Table 5. Band-gap energy of some solids
Material	$E_g$ (eV)
Tl₂GeTe₅	0.17
PbTe0.5Se0.35S0.15	0.33
CuTe₂Cl	1.2
stannous telluride	0.18
zinc telluride	2.26
Hg₃Te₂UCl₆	2.6